Values from experiment

By experiment, one obtains for RbGa2P2H5O11 (P21/c, 293 K) a unit cell of 10.6 Å³ per atom.
By experiment, one obtains for LiIO3 (P42/n) a unit cell of a = 9.79 Å, c = 6.16 Å, 14.8 Å³ per atom.
By experiment, one obtains for Fe1.89Ni0.9Pd0.21P (I-4, 295 K) a unit cell of a = 9.11 Å, c = 4.49 Å.
By experiment, one obtains for RbCaF3 (Pm-3m) a unit cell of a = 4.45 Å, 17.6 Å³ per atom.
By experiment, one obtains for Ca2ScNbO6 (P21/c, powder) a unit cell of a = 5.51 Å, b = 5.63 Å.
Measurements on HfNiGe (Pnma) yield a unit cell of a = 6.5 Å, b = 3.81 Å, c = 7.29 Å.
By experiment, one obtains for LaGaO3 (Pnma, 295 K) a unit cell of a = 5.49 Å.
Measurements on MgSc (Pm-3m) yield a unit cell of a = 3.6 Å.
Measurements on EuAgSb (P63/mmc) yield a unit cell of a = 4.75 Å, c = 8.28 Å.
By experiment, one obtains for BaTm2NiO5 (Immm) a unit cell of a = 3.75 Å, b = 5.72 Å, c = 11.25 Å, 13.4 Å³ per atom.
By experiment, one obtains for Nb3As (P42/n) a unit cell of a = 10.29 Å, c = 5.2 Å, 17.2 Å³ per atom.
By experiment, one obtains for LiH2PO4 (P21/c, monoclinic polymorph, P21/n setting, 293 K) a unit cell of a = 5.4 Å, b = 15.93 Å, c = 7.56 Å.
Measurements on LaNi5P3 (Cmcm) yield a unit cell of a = 3.64 Å, b = 11.72 Å, c = 11.49 Å, 13.6 Å³ per atom.
By experiment, one obtains for Hg3Bi2(SCl4)2 (C2/m) a unit cell of a = 12.94 Å, b = 7.38 Å, c = 9.26 Å.
By experiment, one obtains for MgH12SO9 (R3) a unit cell of a = 8.84 Å, c = 9.08 Å, 8.9 Å³ per atom.
By experiment, one obtains for Zr4.5Ru0.5Ge3 (P63/mcm, doped, hexagonal Mn5Si3-type) a unit cell of a = 8.08 Å, c = 5.65 Å.
Measurements on SrC2 (I4/mmm, powder) yield a unit cell of a = 4.11 Å, c = 6.77 Å.
Measurements on K2ZnCl4 (Pna21) yield a unit cell of a = 26.78 Å, b = 12.4 Å, c = 7.26 Å, 28.7 Å³ per atom.
Measurements on Dy6MoO12 (Fm-3m, 84.32% dense) yield a unit cell of a = 5.31 Å.
Measurements on YbFe4Cu3O12 (Pn-3, 100 K) yield a unit cell of a = 7.29 Å, 9.7 Å³ per atom.
By experiment, one obtains for Yb2In (Pnma, powder) a unit cell of a = 7.09 Å, b = 5.33 Å, c = 9.88 Å.
By experiment, one obtains for BaAu2 (P6/mmm) a unit cell of a = 4.8 Å, c = 4.12 Å, 27.4 Å³ per atom.
By experiment, one obtains for MnPtF6 (R-3) a unit cell of a = 5.09 Å, c = 14.23 Å, 13.3 Å³ per atom.
By experiment, one obtains for Li3Co2SbO6 (C2/m, powder, 298 K) a unit cell of a = 5.27 Å, b = 9.09 Å.
By experiment, one obtains for Na3P (P63/mmc) a unit cell of a = 4.98 Å, c = 8.8 Å, 23.6 Å³ per atom.
By experiment, one obtains for TaNiGa (P63/mmc) a unit cell of a = 4.94 Å.
By experiment, one obtains for C17H13 (P-1, 293 K) a unit cell of 10.2 Å³ per atom.
By experiment, one obtains for CeRuAsO (P4/nmm) a unit cell of a = 4.1 Å.
By experiment, one obtains for MoC (P-6m2, hexagonal) a unit cell of a = 2.9 Å, c = 2.79 Å.
By experiment, one obtains for K2ZnP4H8O16 (P-1, 292 K) a unit cell of 11.5 Å³ per atom.
By experiment, one obtains for CrSe2 (P-3m1, monolayer, 1T (octahedral) monolayer) a unit cell of a = 3.4 Å.
Measurements on CoH20C6N2O12 (P-1, 298 K) yield a unit cell of 8.5 Å³ per atom.